KCu₄S₃ is a metallic conductor, and has no band gap. RbEuAsS₃ is a semiconductor. Its band gap is 2.0 eV. The conduction band of cobalt antimony sulfide lies 0.69 eV above its valence band. C₂₀H₆F₁₂N₂S₂ is characterized by a band gap of 2.91 eV. How wide is the band gap in Tl₃SbS₃? It's around 1.8 eV. It takes around 3.4 eV to lift an electron across the band gap of Li0.6Ag0.4GaS2.